By experiment, one obtains for CdI2 (P3m1) a unit cell of a = 4.24 Å, c = 102.52 Å, 35.5 Å³ per atom.

Measurements on AlB2 (P6/mmm, polycrystal, 295 K) yield a unit cell of a = 3 Å, c = 3.25 Å.

By experiment, one obtains for HoCrO4 (I41/amd, powder) a unit cell of a = 7.12 Å, c = 6.26 Å.

Measurements on KPO2F2 (Pnma) yield a unit cell of a = 8.04 Å, b = 6.21 Å, c = 7.63 Å.